Consider LiGaGe₂Se₆, which has a band gap of approximately 2.64 eV. Cu1.95Zn1.00Ge0.37Si0.64Se4 and germanium(IV) selenide (GeSe₂) have band gaps of 1.78 and 2.5 eV, respectively. What is the band gap of Mn₅Ge₃? It has none, as it is a metal. $E_g$(Eu₃Ag₂Ge₂Se₈) = 2.0 eV. The conduction band of Sr₃GeOSe₄ lies 3.52 eV above its valence band.